The energy gap is 3.21 eV for BaSr2Sc2Cu2S2O5, 2.3 eV for BaY2NiO5, 4.4 eV for SrTa2O6 (orthorhombic), 2.67 eV for PbSbO2Br, 2.0 eV for La5Cu6.33O4S7, 3.79 eV for CaLa4Ti4O15, 3.1 eV for ZnS0.7O0.3, 2.94 eV for dicalcium lead tetraoxide, 0 eV for Dy2O2Bi and 3.6 eV for K2La2Ti3O10.